Table 4. Gap of some solids
Material	Eg (eV)
Ni3Sn	0
Cu0.9Ni0.1	0
nickel(II) niobate (NiNb2O6)	2.2
RbNi2Se2	0
HoNiSb	0.15
ThNi5	0